{"formula": "K (Im-3m, 273 K): Electrical resistivity of solid potassium at 273 K under a hydrostatic pressure of 1.176 GPa, down from 6.453e-8 Ohm m at zero pressure", "source": "measured", "value [1e-8 Ohm m]": 1.633}
{"formula": "Rb (Im-3m, 303 K): Resistivity of solid bcc Rb at 303 K under 0.098 GPa of hydrostatic pressure (uniform compression, not biaxial strain); compression lowers it from 13.28e-8 Ohm m at zero pressure", "source": "measured", "value [1e-8 Ohm m]": 10.74}